Values from experiment

[measured] Mg5NbB3O12 (Pnma): unit cell = a = 9.368 Å, b = 9.434 Å, c = 9.338 Å, 9.83 Å³ per atom
[measured] Fe2S3O12 (R-3): unit cell = a = 8.229 Å, c = 22.177 Å, 12.75 Å³ per atom
[measured] C9H18N4O6 (P1, 293 K): unit cell = 8.77 Å³ per atom
[measured] C16H16HgN2O8S2 (P-1, 293 K): unit cell = 10.72 Å³ per atom